Reported measurements

- DyCo2Ge2 (I4/mmm, from the magnetic susceptibility, on a single crystal): effective paramagnetic moment (measured) 10.4 μB
- Nd4Sb3 (I-43d, from a Curie–Weiss fit, on a polycrystal): effective paramagnetic moment (measured) 3.58 μB
- ErGeRh (Pnma, from a Curie–Weiss fit, on a polycrystal): effective paramagnetic moment (measured) 9.7 μB
- CeIrGe3 (I4mm, fitted from 100 to 350 K, from a Curie–Weiss fit, on a polycrystal): effective paramagnetic moment (measured) 2.55 μB
- SmRh2 (Fd-3m, give or take 0.04, with a temperature-independent term in the fit, from the magnetic susceptibility, on a polycrystal): effective paramagnetic moment (measured) 0.77 μB
- TmAgSn (P-62m, up to 300 K, from the magnetic susceptibility, on a polycrystal): effective paramagnetic moment (measured) 7.49 μB
- Ni3Sb4U3 (I-43d): effective paramagnetic moment (measured) 3.65 μB
- Np3Se5 (Pnma, give or take 0.2, a mean over the Np³⁺ and Np⁴⁺ ions, fitted from 70 to 300 K, by magnetic susceptibility, on ground single crystals): effective paramagnetic moment (measured) 2.9 μB
- YbNi2Ge2 (I4/mmm, along a, from a Curie–Weiss fit, on a single crystal): effective paramagnetic moment (measured) 4.5 μB
- TbSi2Rh2 (I4/mmm, up to 300 K, from the magnetic susceptibility): effective paramagnetic moment (measured) 10 μB
- DyAl2 (Fd-3m, from the ac magnetic susceptibility, on a polycrystal): effective paramagnetic moment (measured) 10.6 μB
- CeRhGe3 (I4mm, on a polycrystal): effective paramagnetic moment (measured) 2.53 μB
- YbRu2Ge2 (I4/mmm, in the basal plane, fitted from 20 to 300 K, by magnetic susceptibility, on a single crystal): effective paramagnetic moment (measured) 4.5 μB
- Ce2RhIn8 (P4/mmm, along c, fitted above 100 K, by magnetic susceptibility, on a single crystal): effective paramagnetic moment (measured) 2.6 μB
- Ce2RhSi3 (P-62c, fitted above 100 K, by a Curie–Weiss fit to susceptibility, on a polycrystal): effective paramagnetic moment (measured) 2.46 μB
- CeIr2B2 (Fddd, fitted from 50 to 300 K, from a modified Curie–Weiss fit, on a polycrystal): effective paramagnetic moment (measured) 2.5 μB
- DySb (Fm-3m, fitted above 50 K, from a Curie–Weiss fit, on a single crystal): effective paramagnetic moment (measured) 10.8 μB
- Nd2Sn2O7 (Fd-3m, fitted from 150 to 300 K, from a Curie–Weiss fit to susceptibility, on a pulverised single crystal): effective paramagnetic moment (measured) 3.4 μB
- EuAgAs (P63/mmc, in the basal plane, fitted from 20 to 300 K, from a Curie–Weiss fit, on a single crystal): effective paramagnetic moment (measured) 8.03 μB
- PrCo2Ge2 (I4/mmm, at high temperatures, from the magnetic susceptibility, on a single crystal): effective paramagnetic moment (measured) 3.5 μB
- EuPtAs (I41md, along c, at high temperatures, from a Curie–Weiss fit of susceptibility, on a single crystal): effective paramagnetic moment (measured) 7.95 μB
- UBe13 (Fm-3c, fitted above 120 K, from the magnetic susceptibility, on a single crystal): effective paramagnetic moment (measured) 3.56 μB
- Ce2PdIn8 (P4/mmm, along a, with the field along a, fitted above 50 K, by magnetic susceptibility, on a single crystal): effective paramagnetic moment (measured) 2.6 μB
- Ce5CuPb3 (P63/mcm, fitted from 150 to 400 K, from a Curie–Weiss fit to susceptibility, on a polycrystal): effective paramagnetic moment (measured) 2.69 μB